Values from experiment

According to lab measurements, Nb (Im-3m, 298.15 K) has a heat capacity of 24.6 J/(mol K).
According to lab measurements, SnSe (Pnma, polycrystal, 295 K) has a heat capacity of 47.44 J/(mol K).
According to lab measurements, PbO (Pbcm, 298.15 K) has a heat capacity of 45.8 J/(mol K).
In the laboratory, LaP (Fm-3m, 300 K) shows a heat capacity of 44.36 J/(mol K).
According to lab measurements, CaMg(CO3)2 (R-3, 298.15 K) has a heat capacity of 157.5 J/(mol K).
In the laboratory, Cu (Fm-3m, 298.15 K) shows a heat capacity of 24.4 J/(mol K).